Pr₄Se₃O₄ is a semiconductor with an energy gap of 1.87 eV. Pr₂Ru₂O₇ exhibits an energy gap of 0.25 eV. PrRh₂Si₂ has no energy gap: it is a metal. PrPt₂B₂C is a metal, with no energy gap.